Table 3. Forbidden gap of some solids
Material	Eg (eV)
Cu₂ZnSiS₄	3.04
Sr(ZnSb)₂	0.27